HgTlS2 has a band gap of 1.28 eV. Cs2HgGe3S8 has a 3.27 eV band gap. Eg(SrHgGeSe4) = 2.42 eV. The accepted value for the band gap of Hg(CNO)2 is approximately 4.4 eV. Hg is a metal (Eg = 0 eV). MnHg has a band gap of 0 eV. It is a metal.